Measured properties

- RbBr (Fm-3m, 298.15 K): standard entropy (measured) 110 J/(mol K)
- Ba (Im-3m, 298.15 K): standard entropy (measured) 62.5 J/(mol K)
- Hg2Cl2 (I4/mmm, 295 K): standard entropy (measured) 192.5 J/(mol K)
- NaReO4 (I41/a, 298.15 K): standard entropy (measured) 151.5 J/(mol K)